{"formula": "SrPd2As2 (I4/mmm, from the jump in heat capacity, on a single crystal)", "source": "measured", "superconducting temperature [K]": 0.92}
{"formula": "NbGaNi2 (Fm-3m)", "source": "measured", "superconducting temperature [K]": 1.54}
{"formula": "CoNb4Si (P4/mcc)", "source": "measured", "superconducting temperature [K]": 6}
{"formula": "FeSe (P4/nmm, in the orthorhombic phase that forms below about 90 K, from zero resistivity, on a single crystal)", "source": "measured", "superconducting temperature [K]": 9.3}
{"formula": "Ba2Cu3O7Tm (Pmmm)", "source": "measured", "superconducting temperature [K]": 91.5}
{"formula": "Fe3Sc2Si5 (P4/mnc)", "source": "measured", "superconducting temperature [K]": 4.4}
{"formula": "Nb3Se4 (P63/m)", "source": "measured", "superconducting temperature [K]": 2.31}
{"formula": "Ir (Fm-3m)", "source": "measured", "superconducting temperature [K]": 0.112}
{"formula": "Th7Ni3 (P63mc, roughly)", "source": "measured", "superconducting temperature [K]": 2}
{"formula": "Rh (Fm-3m)", "source": "measured", "superconducting temperature [K]": 0.000325}
{"formula": "YB4Ru4 (I41/acd)", "source": "measured", "superconducting temperature [K]": 1.4}
{"formula": "TaS2 (P63/mmc, by four-probe resistivity, on a single crystal)", "source": "measured", "superconducting temperature [K]": 0.8}
{"formula": "SiMo3 (Pm-3n)", "source": "measured", "superconducting temperature [K]": 1.3}